The energy gap of GePb4Se5 is about 0.35 eV. Ca2PbO4 is a semiconductor whose energy gap is around 2.94 eV.